Another example is BN (hexagonal), with a bandgap of approximately 5.96 eV.

How wide is the bandgap in Ta0.5Hf0.5N0.5O1.5? It's approximately 2.27 eV.

Zn0.9Ge0.9Ga0.2N2's bandgap is about 3.05 eV.

The accepted value for the bandgap of C₁₈H₁₄N₂O₂S₂ is about 2.46 eV.